Table 7. Band gap of some solids
Material	E_g (eV)
V3In	0
V3Ir	0
YbV2BiO8	2.6
nickel orthovanadate	2.29
vanadium dodecaberyllide	0
MoVC	0